Ni3S2 has no bandgap: it is a metal. For Ni3V2O8, E_g = 2.29 eV.